| Compound | Band gap (eV) |
|---|---|
| thallium monosulfide | 0.9 |
| sodium antimony disulfide (NaSbS2) | 1.73 |
| GeS0.39Se0.61 | 1.33 |
| nickel(II) sulfide | 0.15 |
| antimony trisulfide | 1.7 |
| BaSF | 2.7 |